Task: give the experimental result for MnH2SO5 (C2/c, by magnetisation measurements, on a powder).
Answer: magnetic order antiferromagnetic

Q: What magnetic order has been measured for Ba2NiUO6 (Fm-3m, of the Ni moments, by magnetic susceptibility and specific heat, on a polycrystal, at low temperature, for Ni)?
A: ferromagnetic.

Q: What magnetic order has been measured for K(CoS)2 (I4/mmm, by magnetometry, on a powder)?
A: ferromagnetic.

Task: give the experimental result for FeTi2S4 (C2/m, of the Fe moments, down to 4 K, by magnetisation and magnetoresistance, on a polycrystal, for Fe).
Answer: magnetic order antiferromagnetic